The band gap in SiAs amounts to about 1.45 eV.

The valence and conduction bands of Ga0.877In0.123As0.112Sb0.888 are separated by about 0.58 eV.

It takes 1.55 eV to lift an electron across the band gap of CdSiAs2.

AlAs is a semiconductor with a band gap of 2.16 eV.